The valence and conduction bands of RbPb2Br4I are separated by 2.94 eV.

What is the band gap of Pb3Zr5? It has none, as it is a metal.

The valence and conduction bands of Pb0.93Sn0.07Te are separated by about 0.16 eV.

The band gap of Pb0.97Ge0.03Se is 0.25 eV.